Experimental results

composition, source, unit cell
"H6C6NClO2 (Pnma, 150 K)", experimental, "a = 13.788 Å, b = 6.527 Å, c = 7.752 Å, 10.90 Å³ per atom"
"KCl (Fm-3m, 298 K)", experimental, "a = 6.288 Å, 31.08 Å³ per atom"
"BaP2H12C5Cl2O11 (C2/m, 120 K)", experimental, 11.50 Å³ per atom
"C5H8P2O7S2 (C2/c, 100 K)", experimental, 10.60 Å³ per atom
Sm (R-3m), experimental, "a = 3.621 Å, c = 26.25 Å"
"YbHBr (P4/nmm, powder)", experimental, c = 7.565 Å
"CsZnSb (P63/mmc, 100 K)", experimental, a = 4.559 Å
LiMnP2O7 (P21), experimental, 11.58 Å³ per atom
"H30Ir2PtN10Cl10 (C2/m, 294 K)", experimental, 11.07 Å³ per atom
"MgGeO3 (C2/c, 293 K)", experimental, 10.88 Å³ per atom
"Sr2TaInO6 (P21/c, powder, 295 K)", experimental, "a = 5.734 Å, b = 5.741 Å"
"CuH5C2SIN (P31c, 296 K)", experimental, "a = 11.79 Å, c = 8.151 Å, 14.87 Å³ per atom"
"LaNb2CrClO7 (P4/mmm, powder, 295 K)", experimental, "a = 3.899 Å, c = 11.97 Å"
Rh0.5Co0.5 (Fm-3m), experimental, a = 3.694 Å
Fe2O3 (Pna21), experimental, "a = 5.085 Å, b = 8.774 Å, c = 9.468 Å, 10.56 Å³ per atom"
KBS2 (R-3c), experimental, "a = 15.52 Å, c = 8.424 Å"
Nb3Si (Pm-3m), experimental, "a = 4.22 Å, 18.79 Å³ per atom"
K2Be3Zn2F12 (P213), experimental, "a = 9.932 Å, 12.89 Å³ per atom"
"ErMgPb (I4/mmm, powder, 295 K)", experimental, "a = 4.382 Å, c = 15.869 Å"
Li2CuO2 (Immm), experimental, "a = 2.863 Å, b = 3.662 Å, c = 9.393 Å, 9.85 Å³ per atom"
"Ag2.04Pd0.96 (Fm-3m, 136 nm)", experimental, a = 4.029 Å
"Lu2SiO5 (C2/c, monoclinic I2/c)", experimental, "a = 12.362 Å, b = 6.64 Å, c = 10.247 Å"
TeO3 (R-3c), experimental, "a = 4.908 Å, c = 13.061 Å, 11.35 Å³ per atom"
Eu2Si3Ni (P6/mmm), experimental, "a = 4.034 Å, c = 4.496 Å"
"Dy26Ru8In9 (P4/mbm, polycrystal)", experimental, a = 11.801 Å
CaZn11 (I41/amd), experimental, "a = 10.699 Å, c = 6.83 Å"
C4H10Cl2N6O4Zn (P21/c), experimental, "a = 8.02 Å, b = 7.26 Å, c = 11.54 Å"
"Li3InCl6 (C2/m, powder, monoclinic layered, ccp chloride lattice, 300 K)", experimental, "a = 6.404 Å, c = 6.38 Å"
"H3C3N2 (P21/c, 200 K)", experimental, 10.06 Å³ per atom
Li2GeO3 (Cmc21), experimental, "a = 9.634 Å, b = 5.481 Å, c = 4.843 Å, 10.66 Å³ per atom"
"GeH8C4Cl2O2 (C2/c, 173 K)", experimental, 11.36 Å³ per atom
"C7H7NO3S (P-1, 120 K)", experimental, 10.10 Å³ per atom